What is the band gap of ZnSe0.91Te0.09? It is about 2.42 eV. CsCu5Se3 possesses a band gap of approximately 1.4 eV.